Bandgap
- Ca₂Cu₆P₅: 0 eV
- Tl₃Bi₃(PS₄)₄: 1.88 eV